Laboratory data

[measured] Gd (P63/mmc): transverse speed of sound = 1.69 km/s
[measured] CoCu2SnS3Se (I-42m, 97% dense, 295 K): transverse speed of sound = 2.243 km/s
[measured] SnGa6Te10 (P3121, polycrystal, 97% dense, 298 K): transverse speed of sound = 1.64 km/s
[measured] Mg2SiO4 (Pnma, at room temperature, from the shear modulus and density): transverse speed of sound = 5.02 km/s
[measured] MgSiO3 (Pnma): transverse speed of sound = 6.56 km/s
[measured] Mg2SiO4 (Imma): transverse speed of sound = 5.73 km/s
[measured] Pt (Fm-3m, 298 K): transverse speed of sound = 1.67 km/s
[measured] PbS (Fm-3m, 295 K): transverse speed of sound = 2.049 km/s